GaSe (P63mc, 1.8 K): Magnetization per gram of GaSe with 5% of the Ga replaced by Fe, at 1.8 K in a 7 T field. It is the largest value reached and not a saturation moment: it is under 7% of the saturation value expected for the Fe ions, and the crystal behaves as a Van Vleck paramagnet | measured | value 0.12 emu/g